LAO (LaAlO3)
Gap: 5.6 eV

CaLa2Ti3O10
Gap: 3.4 eV

La2CrO6
Gap: 2.39 eV

lanthanum dititanate (La2Ti2O7)
Gap: 3.8 eV